Table 3. Band gap of some solids
Material	$E_g$ (eV)
nickel tungstate	2.97
CNTSe (Cu2NiSnSe4)	1.1
ZrNi2Ga	0
Ni5Zr	0